Al2Ru has a 0.3 eV bandgap.

What is the bandgap of Y3Ru4Ge13? It has none, as it is a metal.

E_g(RuSi) = 0.26 eV.

The bandgap in Si4P4Ru amounts to about 1.9 eV.

What is the bandgap of URu4B4? It has none, as it is a metal.

Sn7Ru3 is metallic, so its bandgap is 0 eV.

The valence and conduction bands of RuP4 are separated by approximately 0.38 eV.

Ru2Y is a metal, with no bandgap.

The bandgap of LaRu2As2 is 0 eV, as it is metallic.

LaRu4Sb12 has no bandgap: it is a metal.